Consider CsBr, which has a band gap of approximately 7.3 eV.

What is the band gap of CsFe2As2? It has none, as it is a metal.